Hg2Na has no forbidden gap: it is a metal. The forbidden gap of Hg5In2Te8 (0.7 eV) is narrower than that of PbHg3Ti4O12 (2.12 eV). For CaHg3, the forbidden gap is zero. Hg3Se2Cl2 exhibits a forbidden gap of 3.2 eV. Hg2GeTe4 is known to have a forbidden gap of approximately 0.4 eV.